| Compound | Eg (eV) |
|---|---|
| Zr₅Sn₃ | 0 |
| barium zirconate | 5.3 |
| ZrIr₂ | 0 |
| BaHf0.331Zr0.669S3 | 1.88 |